{"formula": "Fe5SiB2 (I4/mcm, at 5 K, from the magnetisation in 5 T, on a polycrystal)", "source": "experimental", "net moment [μB per formula unit]": 9.06}
{"formula": "Rh2MnGe (Fm-3m)", "source": "experimental", "net moment [μB per formula unit]": 4.62}
{"formula": "Gd3Ni2 (C2/m, at 5 K, by magnetisation, on a polycrystal)", "source": "experimental", "net moment [μB per formula unit]": 21}
{"formula": "PuSb (Fm-3m, by magnetisation measurements)", "source": "experimental", "net moment [μB per formula unit]": 0.67}
{"formula": "GdPt2 (Fd-3m, roughly, by magnetic measurements)", "source": "experimental", "net moment [μB per formula unit]": 7}